Laboratory data

Experiments find that Bi0.92Sb0.08 (R-3m, rhombohedral A7) has a unit cell of a = 4.543 Å, c = 11.858 Å.
Experiments find that H9C5Br3O2 (P21/m, 200 K) has a unit cell of 12.35 Å³ per atom.
Experiments find that Er5Sb3 (Pnma) has a unit cell of a = 11.662 Å, b = 9.136 Å, c = 8.007 Å, 26.66 Å³ per atom.
Experiments find that K2SiF6 (Fm-3m) has a unit cell of a = 8.142 Å, 14.99 Å³ per atom.